YbAl₃ is a metal, with no energy gap.

SrAl₁₂O₁₉ ($E_g$ = 7.6 eV) is an insulator.